Gap
- Cu₆PS₅Cl: 2.22 eV
- Zn₂PN₃: 3.7 eV
- SrNi₂P₂: 0 eV
- GaInP₂: 1.9 eV
- lead selenohypodiphosphate (Pb₂P₂Se₆): 1.88 eV
- CaCd₂P₂: 1.58 eV